| Compound | Band-gap energy (eV) |
|---|---|
| Ba3Sc2Cu2S2O5 | 3.27 |
| SnS1.4Se0.6 | 1.65 |